What is the gap of (K3I)SmB12(GaS4)3? It is about 2.35 eV. TlS is characterized by a gap of 0.9 eV. CdEr2S4 has a 1.8 eV gap. BaAl2S4 ($E_g$ = 4.1 eV) is a wide-gap material. Li2CoSn3S8 is a semiconductor whose gap is about 1.36 eV. With a gap of approximately 1.6 eV, LaTmS3 is a semiconductor. CuV2S4 is a metallic conductor, and has no gap. The gap in Cu3DyS3 amounts to 1.6 eV. LaS0.254Se0.746F is known to have a gap of 2.28 eV. SnS1.7Se0.3 exhibits a gap of around 1.87 eV.